Experimental results

Measurements on Mg2SiO4 (Imma) yield a longitudinal speed of sound of 9.7 km/s.